It takes around 1.41 eV to lift an electron across the band gap of Cu2.10Zn1.02Ge0.77Si0.20Se4. For CuGaSnSe4, the band gap is around 1.42 eV. The band gap of CuTe2Cl is 1.2 eV. InCuSnS4 is a semiconductor with a band gap of approximately 1.52 eV. CuZn is metallic, so its band gap is 0 eV. La2CuSbS5 exhibits a band gap of around 2.06 eV. CsCe2CuSe4 is known to have a band gap of about 1.55 eV. Cu0.88Ag0.1InTe2 is characterized by a band gap of 0.96 eV. Cu2I2Se6 is a semiconductor with a band gap of about 1.95 eV. Distrontium copper trioxide is a semiconductor. Its band gap is 1.5 eV.